{"formula": "Y2O3 (Ia-3): Pressure at which cubic (C-type) Y2O3 transforms to the monoclinic (B-type) phase on compression at room temperature", "source": "lab-measured", "value [GPa]": 12}
{"formula": "NbN (Fm-3m, powder): Resistance of the cell volume to hydrostatic pressure: measured zero-pressure bulk modulus B0 = -V dP/dV of rock-salt NbN (positive means the volume shrinks as pressure rises; uncertainty 2 GPa, with B0' = 4.4)", "source": "lab-measured", "value [GPa]": 319}
{"formula": "TiO2 (Pbcn, powder, TiO2-II (columbite type) to baddeleyite-type, 300 K): onset of baddeleyite-type phase on compression, from TiO2-II, minor rutile and residual brookite", "source": "lab-measured", "value [GPa]": 12}
{"formula": "Au (Fm-3m, 295 K): Isothermal bulk modulus of fcc gold at zero pressure, K0 = -V dP/dV (positive: the volume shrinks under pressure), from its room-temperature compression curve to 70 GPa; uncertainty ±11 GPa", "source": "lab-measured", "value [GPa]": 167}
{"formula": "Ag2S (P212121, orthorhombic phase II to monoclinic phase III): P212121 (phase II) to P21/n (phase III)", "source": "lab-measured", "value [GPa]": 8.8}
{"formula": "CaO (Fm-3m, powder, 584 K): Zero-pressure bulk modulus of CsCl-type (B2, Pm-3m) CaO at 584 K, 132 ± 20 GPa from a fit to high-pressure volumes with K' fixed at 4; rocksalt CaO has 122 GPa at 584 K (K' fixed at 3.6) in the same study", "source": "lab-measured", "value [GPa]": 132}
{"formula": "ScN (Fm-3m, powder): Zero-pressure bulk modulus B0 of rock-salt ScN from a third-order Birch-Murnaghan fit to the fall of cell volume with pressure up to 53.9 GPa (uncertainty 13 GPa; fitted together with B0' = 6.8; ambient cell volume 91.01 A^3)", "source": "lab-measured", "value [GPa]": 221}
{"formula": "Al2CdS4 (I-4, powder): Resistance of the cell volume of defect-chalcopyrite CdAl2S4 to compression under pressure: bulk modulus -V dP/dV from the equation of state of the tetragonal phase, which persists to 9 GPa", "source": "lab-measured", "value [GPa]": 44.6}
{"formula": "P3N5 (Imm2, powder, 295 K): Zero-pressure bulk modulus B0 of gamma-P3N5, from the fall of cell volume under pressure between 0 and 32.6 GPa at room temperature (third-order Birch-Murnaghan fit, B0' = 6.6; uncertainty 3 GPa)", "source": "lab-measured", "value [GPa]": 116}
{"formula": "InCuSe2 (I-42d): Hydrostatic pressure at which chalcopyrite CuInSe2 undergoes its first-order, irreversible structural transition, on increasing pressure", "source": "lab-measured", "value [GPa]": 7.1}
{"formula": "Sr2CaCu2(BiO4)2 (I4/mmm): Resistance of the cell volume to pressure: bulk modulus K0 = -V dP/dV (positive means the cell shrinks), from X-ray cell volumes measured under pressure", "source": "lab-measured", "value [GPa]": 73}
{"formula": "Sb (Im-3m): Pressure above which the Sb-Bi solid solution with 92 at.% of the Sb replaced by Bi (Bi0.92Sb0.08) transforms on compression from the incommensurate host-guest phase to the bcc (Im-3m) phase", "source": "lab-measured", "value [GPa]": 10}
{"formula": "AlH3 (R-3c, powder, 295 K): Zero-pressure bulk modulus K0 = -V dP/dV of alpha-AlH3, from a third-order Birch-Murnaghan fit to the cell volume on room-temperature compression to about 50 GPa", "source": "lab-measured", "value [GPa]": 45.3}
{"formula": "La(FeP3)4 (Im-3, powder): Volume stiffness of LaFe4P12 under hydrostatic (not uniaxial) compression: bulk modulus B0 = -V dP/dV from a Birch fit of cell volume against pressure; positive means the cell shrinks under pressure", "source": "lab-measured", "value [GPa]": 150}
{"formula": "CoSn (P6/mmm, powder): Hydrostatic pressure up to which CoSn was seen by powder diffraction to keep its ambient P6/mmm (B35) structure; a lower bound on its stability range, not a transition pressure", "source": "lab-measured", "value [GPa]": 26}
{"formula": "Ga2S3 (Cc): Pressure of the first-order structural transition, accompanied by a semiconductor-to-metal change, on hydrostatic compression (17.2 GPa when non-hydrostatic)", "source": "lab-measured", "value [GPa]": 11.3}
{"formula": "MgGeO3 (C2/c, powder): Resistance of the volume of clinopyroxene MgGeO3 to hydrostatic compression: adiabatic bulk modulus, -V dP/dV, at a pressure of 0.75 GPa (positive means the volume shrinks as pressure rises)", "source": "lab-measured", "value [GPa]": 131}
{"formula": "KH (Fm-3m, 300 K): Pressure at which rock-salt (B1) KH transforms to the CsCl-type (B2) phase on compression at room temperature", "source": "lab-measured", "value [GPa]": 4}
{"formula": "PdSe2 (Pbca, powder, 295 K): Pressure at which the cubic pyrite phase (Pa-3) first appears on compressing orthorhombic Pbca PdSe2 at room temperature; the two phases coexist up to about 7 GPa", "source": "lab-measured", "value [GPa]": 4.8}
{"formula": "CaSe (Fm-3m): Pressure at which rock-salt (B1) CaSe undergoes its structural phase transition on compression (approximate)", "source": "lab-measured", "value [GPa]": 38}
{"formula": "Si2Ni (Fm-3m): Approximate pressure at which the electrical resistance of NiSi2 passes through a broad hump on compression to 30 GPa in a diamond anvil cell (hysteretic on release; diffraction shows growing irreversible disorder above this pressure)", "source": "lab-measured", "value [GPa]": 12}
{"formula": "Li3P (P63/mmc, powder): Zero-pressure bulk modulus of hexagonal Li3P, from a third-order Birch-Murnaghan fit to its measured volume against pressure below the transition near 6 GPa (uncertainty 3 GPa, fitted with B' = 6)", "source": "lab-measured", "value [GPa]": 30}
{"formula": "LiH2N (I-4): Pressure at which tetragonal (I-4) alpha-LiNH2 is recovered from the high-pressure beta phase on decompression (approximate)", "source": "lab-measured", "value [GPa]": 8}
{"formula": "La2O3 (P-3m1, powder): Pressure above which new low-angle reflections appear on compressing A-type La2O3, interpreted as a superlattice with a monoclinic distortion of the A-type cell", "source": "lab-measured", "value [GPa]": 7.5}
{"formula": "Fe (Im-3m, 300 K): Elastic constant C44 of iron after the change from bcc to hcp (epsilon), under 24 GPa of pressure at 300 K; the value for the hcp phase itself, not a difference", "source": "lab-measured", "value [GPa]": 159}
{"formula": "LiC (Immm, powder): Approximate pressure (compression in a diamond anvil cell, not biaxial strain) at which Immm Li2C2 transforms reversibly to a Pnma phase at room temperature, seen as a discontinuous drop of the Raman C-C stretching frequency", "source": "lab-measured", "value [GPa]": 15}
{"formula": "MgNi3C (Pm-3m, powder): Zero-pressure bulk modulus B0 = -V dP/dV from a Birch-Murnaghan fit (with B0' = 9.8) to the cell volume under compression up to 32 GPa at room temperature, over which the crystal stays cubic", "source": "lab-measured", "value [GPa]": 156.9}
{"formula": "PbSe (Fm-3m, powder, 298 K): Phase stability: pressure at which rock-salt PbSe begins to transform to the orthorhombic high-pressure phase (PbSe-II) on compression at 298 K, from the first appearance of its Bragg peaks", "source": "lab-measured", "value [GPa]": 5.16}
{"formula": "Cr2Si2Te6 (R-3, powder, layered honeycomb, R-3, 300 K): R-3 to high-pressure phase (fitted as R3)", "source": "lab-measured", "value [GPa]": 7}
{"formula": "Sb (Im-3m, BCC (SbIII)): SbII (incommensurate host-guest) to SbIII (BCC), first order", "source": "lab-measured", "value [GPa]": 28}
{"formula": "BaTe (Fm-3m): Initial slope -V dP/dV (zero-pressure bulk modulus) of the compression curve of rock-salt BaTe (goes with dB/dP = 7.4)", "source": "lab-measured", "value [GPa]": 29.4}
{"formula": "GeO2 (Pbcn, powder): Approximate transition pressure between Pnnm (CaCl2-type, the lower-pressure phase) and Pbcn (alpha-PbO2-type, the higher-pressure phase) GeO2, in samples laser-heated above 2000 K", "source": "lab-measured", "value [GPa]": 50}